- TaReSi (Ima2, ceramic, orthorhombic TiFeSi type, McMillan): electron–phonon coupling constant (lab-measured) 0.63
- LuOs3B2 (P6/mmm, polycrystal, McMillan): electron–phonon coupling constant (lab-measured) 0.54
- NbTi (Im-3m, McMillan): electron–phonon coupling constant (lab-measured) 0.888